| Crystal | Eg (eV) |
|---|---|
| ErPd2Sn | 0 |
| CoSn3 | 0 |
| Li2HgSnSe4 | 1.93 |
| CsSnCl1.5Br1.5 | 2.26 |